For EuCdGeS4, the gap is 2.5 eV.

The gap of trinickel disulfide is 0 eV, as it is metallic.

AgHgAsS3 has a gap of 1.9 eV.

ThPS is a metallic conductor, and has no gap.